For ErAgGe, the band gap is zero. $E_g$(AgIn5S8) = 1.8 eV. With a band gap of 1.39 eV, Pb10Ag3Sb11S28 is a semiconductor. Consider AgGaSnSe4, which has a band gap of approximately 1.7 eV. AgIn(WO4)2 ($E_g$ = 3.12 eV) is a wide-gap material. Ag0.25Zn0.75 has a band gap of 0 eV. It is a metal. For Ag2CdSiS4, $E_g$ = 2.56 eV. The band gap in K3AgSn3Se8 amounts to around 1.8 eV. Ba2MnO2Ag1.86Se2 has a 1.18 eV band gap. Silver(I) iodate (AgIO3) is a wide-gap material whose band gap is 3.4 eV.